$E_g$(zinc germanium nitride (ZnGeN2)) = 3.3 eV.

RbZn2BBr2O3 is known to have a bandgap of approximately 5.79 eV.

Consider CsYbZnS3, which has a bandgap of 2.61 eV.

MnZnTe2 ($E_g$ = 2.0 eV) is a semiconductor.

Cd0.9Zn0.1Te is a semiconductor. Its bandgap is approximately 1.57 eV.

How wide is the bandgap in Zn3GaInS6? It's around 3.26 eV.

Another example is Ba3Zn6(TeO6)(Si2O7)2, with a bandgap of 4.4 eV.

Take the bandgap of zinc orthosilicate (Zn2SiO4) to be about 5.4 eV.

Ba1.25Sr0.75ZnWO6 is characterized by a bandgap of 3.34 eV.

Zinc (Zn) is a metal, with no bandgap.